Reported measurements

Measurements on RbBSe3 (P21/c) yield a unit cell of 26.77 Å³ per atom.

By experiment, one obtains for Ga (Cmce) a unit cell of a = 4.517 Å, b = 7.645 Å, c = 4.511 Å, 19.47 Å³ per atom.